Values from experiment

SrLuCuSe3 (Cmcm) by measurement -> unit cell a = 4.05 Å, b = 13.457 Å, c = 10.402 Å
ThAs2 (P4/nmm) by measurement -> unit cell a = 4.086 Å, c = 8.575 Å, 23.86 Å³ per atom
NO (P21/c) by measurement -> unit cell c = 6.68 Å
CuTe2PbO7 (Pbcm, 296 K) by measurement -> unit cell a = 7.203 Å, b = 15.047 Å, c = 5.469 Å, 13.47 Å³ per atom